formula, source, value [bar]
Tb (P63/mmc): Approximate critical uniaxial tensile stress along [0001] above which the helical antiferromagnetic phase of Tb vanishes and it orders directly as a ferromagnet (tension positive), experimental, 580